Band gap
- CaPd₂P₂: 0 eV
- Pd: 0 eV
- BaPd(IO₃)₄: 1.97 eV
- Pd₅Te: 0 eV
- CePdAl₃: 0 eV
- PdPAs: 0.45 eV
- U₂Pd₂In: 0 eV
- Ge₂Pd₂Yb: 0 eV
- PdS₂: 0.7 eV
- TmSbPd: 0.09 eV